Rb2SnCl6
Band-gap energy: 4.42 eV

Cs3Sb2Cl9
Band-gap energy: 3.0 eV

RhTeCl
Band-gap energy: 0.7 eV

Nb3Cl8
Band-gap energy: 1.12 eV

Cd3PCl3
Band-gap energy: 2.7 eV

Zn2NCl
Band-gap energy: 3.21 eV

BiOCl
Band-gap energy: 3.22 eV

Cs2NaVCl6
Band-gap energy: 2.64 eV

FeOCl
Band-gap energy: 1.9 eV

TiOCl
Band-gap energy: 1.8 eV